| Material | Bandgap (eV) |
|---|---|
| NiMoO₄ (C2/m) | 2.2 |
| scandium nickel borocarbide | 0 |
| nickel cobalt sulfide | 0 |
| TlNi₂Se₂ | 0 |
| Li0.031Ni0.969O | 3.84 |
| Y₃Ni | 0 |